BaHgSnS4's band gap is 2.77 eV. HgIn2Te4 is a semiconductor. Its band gap is approximately 0.86 eV. CsHf0.5W1.5O6 has a band gap of around 3.5 eV. The band gap in Hf3Co(CuS4)2 amounts to 0.22 eV.